Reported measurements

Experiments find that LuGa3 (Pm-3m, powder, cubic AuCu3-type) has a unit cell of a = 4.19 Å.

Experiment gives Ho5Pt2In4 (Pbam, polycrystal, 295 K) a unit cell of a = 17.999 Å, b = 7.973 Å, c = 3.611 Å.

Experiments find that K2ZnF4 (I4/mmm, powder, 298 K) has a unit cell of a = 4.056 Å, c = 13.11 Å.

Experiments find that K2B2Se7 (C2/c) has a unit cell of 25.83 Å³ per atom.

Experiments find that Ni13Sn8P3 (P-1) has a unit cell of 14.62 Å³ per atom.

Experiment gives Pr5Ni6In11 (Cmmm) a unit cell of a = 14.579 Å, b = 14.579 Å, c = 4.4 Å.

Experiments find that Ni3Pt (Pm-3m, 295 K) has a unit cell of a = 3.646 Å.

Experiment gives La2CuSi3 (P6/mmm) a unit cell of a = 4.084 Å, c = 4.395 Å.

Experiments find that Cs2HgBr4 (P21/c, 213 K) has a unit cell of 40.00 Å³ per atom.

Experiment gives C3H7PO4N (P-1, 100 K) a unit cell of 8.92 Å³ per atom.

Experiments find that Ba3N (P63/mcm) has a unit cell of a = 7.642 Å, c = 7.05 Å.

Experiment gives Cd4BiB3O10 (Cm, 293 K) a unit cell of 12.21 Å³ per atom.